The gap is 5.5 eV for NaSc(SeO3)2, 3.61 eV for ScV0.4P0.6O4, 2.9 eV for Sr3Sc2Cu2Se2O5, 0 eV for Sc, 1.2 eV for NaScTe2, 1.35 eV for ZnSc2Se4, 4.52 eV for Sc(IO3)3, 2.1 eV for GdScS3, 3.2 eV for ScV0.6P0.4O4 and 1.83 eV for ZnSc2S2.8Se1.2.